The band gap is 4.9 eV for RbSc(SeO3)2 and 1.79 eV for SnS1.62Se0.38.